The bandgap is 0 eV for molybdenum digermanide (MoGe2) and 0.2 eV for RuSi0.5Ge0.5.